Laboratory data

Researchers measured SnSe (Pnma, along a, 300 K) and found that its thermal conductivity is 1.2 W/(m K).
Researchers measured Ga6Te10Pb (P3121, polycrystal, 298 K) and found that its thermal conductivity is 0.52 W/(m K).
When SnPS3 (Pc, along a, 300 K) is measured, the thermal conductivity is 0.58 W/(m K).
Researchers measured MoSe2 (P63/mmc, in the basal plane, 295 K) and found that its thermal conductivity is 35 W/(m K).